Ni(HO)₂ has a forbidden gap of 3.5 eV.

The forbidden gap of YNi₅ is 0 eV, as it is metallic.

For HfNi₂Al, the forbidden gap is zero.

The forbidden gap of Ni is 0 eV, as it is metallic.

LaNi₂ has no forbidden gap: it is a metal.

The forbidden gap of ThNiAsN is 0 eV, as it is metallic.